Experimental results

Yb2Mn2O7 (Fd-3m, powder, 5 K) was studied experimentally, and its saturation moment per atom equals 0.7909 μB. As measured, Cr2CoAl (I-4m2, inverse tetragonal Heusler (XA-derived), 100 K) is found to have a saturation moment per atom of 0.01 μB. As measured, BaSrFeReO6 (Fm-3m, 4 K) is found to have a saturation moment per atom of 0.327 μB. EuIn2As2 (P63/mmc, film, layered hexagonal Zintl phase) was studied experimentally, and its saturation moment per atom equals 1.36 μB. Co2FeSi (Fm-3m, powder, 4.2 K) was studied experimentally, and its saturation moment per atom equals 1.482 μB. As measured, Ni0.7Mn0.3Al (Pm-3m, 4 K) is found to have a saturation moment per atom of 0.17 μB. EuCuAs (P63/mmc, hexagonal BeZrSi-type, 2 K) was studied experimentally, and its saturation moment per atom equals 2.347 μB. YNi2Co2Si (P6/mmm, 5 K) was studied experimentally, and its saturation moment per atom equals 0.04846 μB. BaFe0.95Co0.05O3 (Pm-3m) was studied experimentally, and its saturation moment per atom equals 0.728 μB. As measured, Fe0.75Pt0.25 (Fm-3m) is found to have a saturation moment per atom of 2.02 μB. As measured, HoAl2 (Fd-3m, 4.2 K) is found to have a saturation moment per atom of 3.06 μB. As measured, Co2MnSn (Fm-3m, 5 K) is found to have a saturation moment per atom of 1.258 μB.